Some typical values of the band-gap energy are 2.41 eV for Cu0.59Ga0.575Ge0.42S2, 0.49 eV for NaCu5S3, 2.28 eV for CsBiGeS4 and 1.4 eV for CuAgZnSnS4.